Experimental results

HoB2C2 (P4/mbm, below 4.5 K, by neutron diffraction, on a powder) | measured | direction of the moments in the basal plane
TbMn6Sn6 (P6/mmm, at 5 K, by neutron diffraction, on a single crystal) | measured | direction of the moments along c
FeNi (P4/mmm) | measured | direction of the moments along c
Fe3Sn2 (R-3m, at 2 K, by magnetometry, on a single crystal) | measured | direction of the moments in the basal plane
CeAgAs2 (Pbcm, at 2 K, by magnetisation measurements, on a single crystal) | measured | direction of the moments perpendicular to the 20.5 Å axis
La2Ni7 (P63/mmc, at 4 K, by neutron diffraction, on a single crystal) | measured | direction of the moments along c
CePd2Si2 (I4/mmm) | measured | direction of the moments along [110]
Tb2Sn2O7 (Fd-3m, two in and two out of each tetrahedron, at 0.1 K, by neutron diffraction, on a powder) | measured | direction of the moments about 13° from the local <111> axes
Fe4N (Pm-3m, at room temperature, from magnetisation curves, on a film) | measured | direction of the moments along [100]
HoB2 (P6/mmm, at 2 K, by magnetisation, on a single crystal) | measured | direction of the moments tilted by 50° from the basal plane
K2CuF4 (Cmce) | measured | direction of the moments in the plane of the layers, perpendicular to the 12.7 Å axis
La2Co2Se2O3 (I4/mmm, with nearest neighbours' moments at right angles, at 10 K, by neutron diffraction, on a powder) | measured | direction of the moments in the basal plane
Sr2FeClO3 (P4/nmm, at 4 K, by neutron diffraction, on a powder) | measured | direction of the moments in the basal plane
ErIr2Si2 (I4/mmm, of the Er moments, by neutron diffraction, for Er) | measured | direction of the moments in the basal plane
YMn6Sn6 (P6/mmm, at 3 K, from magnetisation curves, on a single crystal) | measured | direction of the moments in the basal plane
AuNdSn (P63mc, at 1.6 K, by neutron diffraction) | measured | direction of the moments at 30° to c
BaCoS2 (P4/nmm, by magnetic susceptibility, on a single crystal) | measured | direction of the moments perpendicular to the 8.94 Å axis
CuBi2O4 (P4/ncc, at 3.5 K, by polarised neutron diffraction, on a single crystal) | measured | direction of the moments in the basal plane
CrAs (Pnma, turning in a double helix) | measured | direction of the moments in the plane perpendicular to the 6.2 Å axis
Bi4U3 (I-43d) | measured | direction of the moments along [100]
EuMg2Bi2 (P-3m1, at 4 K, by neutron diffraction, on a single crystal) | measured | direction of the moments in the basal plane
ErAgGe (P-62m, by neutron diffraction, on a polycrystal) | measured | direction of the moments in the basal plane
CeMn2Si2 (I4/mmm, of the Mn moments, at 4 K, by neutron diffraction, on a powder, for Mn) | measured | direction of the moments along c
SrRu2O6 (P-31m, at room temperature, by neutron diffraction, on a powder) | measured | direction of the moments along c
CeMnSbO (P4/nmm, though Mn moments point along c above 4.5 K, at 1.5 K, by neutron diffraction, on a powder) | measured | direction of the moments in the basal plane
LiCrO2 (R-3m, in a 120° pattern) | measured | direction of the moments in a plane containing c
CeAgSb2 (P4/nmm, at 2 K, by magnetisation, on a single crystal) | measured | direction of the moments along c
DyFe2Ge2 (I4/mmm, of the Dy moments, at 2 K, from the anisotropy of the magnetisation, on a single crystal, for Dy) | measured | direction of the moments along c
Ba2FeBiS5 (Pnma, at 2 K, by neutron diffraction, on a powder) | measured | direction of the moments along the 12.1 Å axis
Er2CoGa8 (P4/mmm, of the Er moments, at 2 K, by magnetisation measurements, on a single crystal, for Er) | measured | direction of the moments along [100]
MnCuAs (P4/nmm, of the Mn moments, by neutron diffraction, on a 500 nm film, for Mn) | measured | direction of the moments in the basal plane
CrAsRh (P-62m, of the Cr moments, at 2 K, from the magnetic susceptibility, on a single crystal, for Cr) | measured | direction of the moments in the basal plane